The conduction band of Eu₃InP₃ lies 0.5 eV above its valence band. For EuIr₂Si₂, the band gap is zero.